Laboratory data

BiF3 (Pnma, powder): Lattice constant a of the cubic Fm-3m polymorph of BiF3 at room temperature (conventional cell, uncertainty 0.06 A). This is the cubic phase's own cell edge, not a change from the Pnma phase by measurement -> value 5.865 A
BN (P63mc, polycrystal): Cubic lattice constant of BN in the zinc blende structure, against a = 2.5494 Å and c = 4.2229 Å for wurtzite BN measured in the same study; zinc blende is about 0.5% denser than wurtzite by measurement -> value 3.6169 A
CoS (P63/mmc, powder): Room-temperature (102) plane spacing of the NiAs-type cell once all Co is replaced by Fe in metal-deficient (Co,Fe)0.923S. It rises curvilinearly with Fe content across the solid solution, from 1.948 A in Fe-free Co0.923S to this value in Fe0.923S by measurement -> value 2.075 A
Au (Fm-3m, 295 K): Cubic lattice constant of fcc gold compressed to a quasi-hydrostatic pressure of 19.8 GPa (ruby gauge, helium medium, room temperature), down from 4.078 Å at 0.2 GPa by measurement -> value 3.957 A